{"formula": "HfS3 (P21/m, nanostructure, monoclinic ZrSe3-type, UV-vis-NIR absorption)", "source": "measured", "smallest direct gap [eV]": 2.3}
{"formula": "CuIn5S8 (Fd-3m, photoresponse edge of a surface barrier, 300 K)", "source": "measured", "smallest direct gap [eV]": 1.62}
{"formula": "SnS (Pnma, film, orthorhombic, UV-Vis transmission)", "source": "measured", "smallest direct gap [eV]": 1.26}
{"formula": "Ba0.2Sr0.8TiO3 (Pm-3m, film, optical transmission)", "source": "measured", "smallest direct gap [eV]": 3.63}
{"formula": "ScCuS2 (P3m1, optical absorption)", "source": "measured", "smallest direct gap [eV]": 2.3}
{"formula": "SnS (Pnma, film, optical absorption)", "source": "measured", "smallest direct gap [eV]": 1.27}
{"formula": "SnSe (Pnma, orthorhombic layered, spectroscopic ellipsometry, 300 K)", "source": "measured", "smallest direct gap [eV]": 1.06}
{"formula": "Ge0.43Sn0.57S (Pnma, nanostructure, diffuse reflectance)", "source": "measured", "smallest direct gap [eV]": 1.33}
{"formula": "Sb2Se3 (Pnma, film, orthorhombic, UV-vis transmittance and reflectance, 300 K)", "source": "measured", "smallest direct gap [eV]": 1.18}
{"formula": "MoRe0.005Se1.995 (P63/mmc, optical absorption)", "source": "measured", "smallest direct gap [eV]": 1.45}
{"formula": "Tl2In2S3Se (C2/c, layered, TlInS2 structural analog, optical transmission and reflection, 300 K)", "source": "measured", "smallest direct gap [eV]": 2.42}
{"formula": "MoSe2 (P63/mmc, spectroscopic ellipsometry)", "source": "measured", "smallest direct gap [eV]": 1.54}